Reported measurements

composition	value (lab-measured) [muB per Cr atom]
CrGeTe3 (R-3, film, 4.2 K): Saturation moment per Cr atom of each added layer (±0.2), from the slope of the areal magnetisation, which rises linearly with layer number in sheets 2 to 16 layers thick; about one layer of the flake is magnetically inactive	2.2